Experimental results

When H2C (P21/c, 110 K) is measured, the unit cell is 8.02 Å³ per atom.

Researchers measured YbFeO3 (Pnma) and found that its unit cell is a = 5.557 Å, b = 7.57 Å, c = 5.233 Å, 11.01 Å³ per atom.

When Ni44Fe6Mn32Al18 (Pm-3m, B2 austenite, 300 K) is measured, the unit cell is a = 2.919 Å.

When NbFe1.392Te3 (P21/m, 293 K) is measured, the unit cell is a = 7.401 Å, b = 3.651 Å, c = 9.994 Å.

Researchers measured AgF (Fm-3m, rock salt, 100 K) and found that its unit cell is a = 4.922 Å.

Researchers measured Ce0.95Bi0.05Co1.83As2 (I4/mmm, doped, ThCr2Si2 type, 293 K) and found that its unit cell is a = 4.031 Å, c = 10.259 Å.

Researchers measured Rb2Bi4O7 (C2/c) and found that its unit cell is 19.65 Å³ per atom.

When Y2Ni3Si5 (Ibam) is measured, the unit cell is a = 9.565 Å, b = 11.128 Å, c = 5.645 Å.

When C3H9BPF3 (P21/m, 100 K) is measured, the unit cell is 9.65 Å³ per atom.

Researchers measured Mg2SiO4 (Pnma) and found that its unit cell is a = 10.201 Å, b = 5.984 Å, c = 4.755 Å, 10.37 Å³ per atom.

Researchers measured Ca2B5BrO9 (Pnn2) and found that its unit cell is a = 11.255 Å, b = 11.397 Å, c = 6.293 Å, 11.87 Å³ per atom.

When CdSbS2Br (C2/m, 293.15 K) is measured, the unit cell is a = 12.938 Å.

When C5Br4 (Pbcn, 100 K) is measured, the unit cell is a = 11.383 Å, b = 7.811 Å, c = 16.551 Å, 20.44 Å³ per atom.

When Zr(MoO4)2 (C2/c) is measured, the unit cell is a = 11.433 Å, b = 7.935 Å, c = 7.46 Å.

When LaMn7O12 (C2/m, powder, monoclinic quadruple perovskite I2/m, I2/m setting, 93 K) is measured, the unit cell is a = 7.522 Å, b = 7.362 Å, c = 7.517 Å.

Researchers measured H4NClO (P21/c, 100 K) and found that its unit cell is 9.60 Å³ per atom.